Band gap
- CuCrO₂: 3.2 eV
- AgCrSe₂: 0.5 eV
- MnCr₂O₄: 2.5 eV
- CsAl0.33W1.67O6: 3.5 eV
- Cs₂FeAgCl₆: 1.55 eV
- Cs3Bi0.4Sb1.6Br9: 2.47 eV